YRuO3's band gap is about 0.07 eV. The band gap in Li2RuO3 amounts to 0.11 eV. RuO2 has a band gap of 0 eV. It is a metal. PrRu4As12 is a metal (E_g = 0 eV). LuB2Ru3 is a metallic conductor, and has no band gap. RuSbTe exhibits a band gap of approximately 0.5 eV. RuGe is a narrow-gap material. Its band gap is approximately 0.15 eV. B4Ru4Y has no band gap: it is a metal. LaRuSi3 is a metallic conductor, and has no band gap. RuSi0.5Ge0.5's band gap is 0.2 eV.